Some typical values of the band-gap energy are 4.28 eV for Ba₂InO₃F, 3.77 eV for BaNb₂O₆, 1.72 eV for Cu₂BaSnSe₄, 5.59 eV for Ba₃Y₄O₉, 3.1 eV for Ba1.724H2.447Cl, 2.5 eV for Ba₃GeTeS₄, 1.32 eV for Ba₃In₂Cu₂Se₂O₅, 1.18 eV for Ba2MnO2Ag1.86Se2, 1.65 eV for Ba3In2O5Cu2S1.5Se0.5 and 3.65 eV for BaSn(PO₄)₂.